C7H8N2O2
Band-gap energy: 2.49 eV

cerium dicarbide (CeC2)
Band-gap energy: 0 eV